[measured] BiI (C2/m): Temperature of the first-order stacking-order transition on heating, from alpha-Bi4I4 (C2/m, double-layer stacking, stable below) to beta-Bi4I4 (C2/m, single-layer stacking, stable above); the reverse occurs at about 297 K on cooling: value = 303 K
[measured] Fe3Si (Fm-3m): Ferromagnetic Curie temperature of unsubstituted Fe3Si, the Co-free end of the Fe3-xCoxSi series: value = 832 K
[measured] Mn2In2O7 (Fd-3m, powder): Ferromagnetic Curie temperature of pyrochlore In2Mn2O7 (Mn spins order parallel below it), as quoted from Shimakawa et al. 1999: value = 120 K
[measured] MgO (Fm-3m, powder): Curie-Weiss temperature of MgO with 3% of Mg replaced by Co, fitted over 200-300 K; negative means net antiferromagnetic coupling between Co moments, and no magnetic order appears down to 2 K (uncertainty 6 K): value = -41 K
[measured] MnCoGe (P63/mmc, polycrystal): Ferromagnetic Curie temperature of mainly hexagonal MnCoGe with 3% of the Mn (not Ge) replaced by W, Mn0.97W0.03CoGe; it falls as more W is added: value = 284 K
[measured] CuGeO3 (Pmma): Spin-Peierls (spin-singlet dimerisation) transition temperature of CuGeO3 with 2.1% of the Cu (not Ge) replaced by Zn; about 14 K undoped: value = 10.2 K
[measured] Sr(FeAs)2 (I4/mmm): Approximate temperature of the simultaneous antiferromagnetic ordering and tetragonal-to-orthorhombic transition at ambient pressure with 67% of the Sr in SrFe2As2 replaced by Ca: value = 200 K
[measured] VO2 (P42/mnm, polycrystal): Critical (highest) temperature of the miscibility gap in rutile V1-xTixO2, at 34 mol% Ti; below it the solid solution unmixes spinodally along c into V-rich and Ti-rich layers: value = 830 K
[measured] MnNi2Sn (Fm-3m, polycrystal): Ferromagnetic Curie temperature with all the Sn of Ni2MnSn replaced by In (the L21 end member Ni2MnIn), lower than the 337 K of Ni2MnSn in the same study: value = 314 K
[measured] NbAlCo2 (Fm-3m): Ferromagnetic Curie temperature of unsubstituted Co2NbAl (Ta fraction x = 0); the same source lists 260 K for Co2TaAl, with all Nb replaced by Ta: value = 383 K
[measured] Fe3GeTe2 (P63/mmc, powder): Ferromagnetic Curie temperature of Fe2.97GeTe2, with 0.03 vacancies per formula unit on the 11-fold Fe(2) site: value = 232 K
[measured] Nd2Ir2O7 (Fd-3m, film, 15 nm): Antiferromagnetic ordering temperature of the Ir spins (strain-canted all-in-all-out order), inferred from the onset of the anomalous Hall effect, in a 15 nm film under about 1% compressive biaxial strain (about -1%, tensile positive) in the (111) plane, not the (001) plane: value = 30 K